Table 2. Energy gap of some solids
Material	$E_g$ (eV)
Cu₂PbGeS₄	1.55
CuGa0.95In0.05Se2	1.65